The band gap of CsHfCuSe₃ is about 1.2 eV. KEuPSe₄ exhibits a band gap of approximately 1.88 eV.